Laboratory data

Q: What unit cell has been measured for CaCu3Ir4O12 (Im-3)?
A: a = 7.47 Å.

Task: give the experimental result for K3AgO2 (P212121).
Answer: unit cell a = 12.3 Å, b = 12.3 Å, c = 13.48 Å, 21.2 Å³ per atom

Task: give the experimental result for LiSbS2 (C2/c, powder, 293 K).
Answer: unit cell a = 8.02 Å, b = 7.92 Å, c = 6.7 Å

Q: What unit cell has been measured for NdFeTeO6 (P-3, powder)?
A: c = 10.08 Å.

Q: What unit cell has been measured for C5O5N6 (P212121, 293 K)?
A: a = 7.85 Å, b = 8.79 Å, c = 12.23 Å, 13.2 Å³ per atom.

Task: give the experimental result for KUB5O11F (P21/c, 100 K).
Answer: unit cell 12.3 Å³ per atom

Task: give the experimental result for C12H7N3OS (Cc, 100 K).
Answer: unit cell 11.4 Å³ per atom

Task: give the experimental result for CoTe(PbO3)2 (R-3, powder, 295 K).
Answer: unit cell c = 13.86 Å